Bi2O2(OH)(NO3) is characterized by a band gap of about 3.24 eV.

The valence and conduction bands of SrO are separated by 5.8 eV.

Another example is BaAl2O4, with a band gap of approximately 5.8 eV.

YPO4 has a wider band gap (8.1 eV) than CuB2O4 (4.0 eV).

How wide is the band gap in Cd2BiVO6? It's around 2.78 eV.